| Compound | Eg (eV) |
|---|---|
| Xe | 9.3 |
| YC2 | 0 |